Measurements on PtSn (P63/mmc, polycrystal) yield a melting point of 1549 K. By experiment, one obtains for MgZn2 (P63/mmc) a melting point of 868 K. Measurements on BaO (Fm-3m) yield a melting point of 2246 K. Measurements on As2Se3 (P21/c) yield a melting point of 650.1 K. By experiment, one obtains for Cs2TeI6 (Fm-3m) a melting point of 832 K. Measurements on IBr (Cmc21) yield a melting point of 313.1 K. By experiment, one obtains for K0.34Cs0.66Cl (Fm-3m) a melting point of 873 K. By experiment, one obtains for C3H7NO2 (P-1) a melting point of 321.3 K. By experiment, one obtains for C18H22N4O4 (P-1) a melting point of 433 K. Measurements on TaFe2 (P63/mmc) yield a melting point of 2131 K. By experiment, one obtains for C18H32N2O4Zn (P2/c) a melting point of 313 K. By experiment, one obtains for ScRu2 (P63/mmc) a melting point of 2093 K. By experiment, one obtains for KBF4 (Fm-3m) a melting point of 843 K. Measurements on TiZn2O4 (Fd-3m) yield a melting point of 1822 K. By experiment, one obtains for C6H11AsF6N2 (P21/c) a melting point of 326 K. By experiment, one obtains for FeAs (Pnma) a melting point of 1303 K.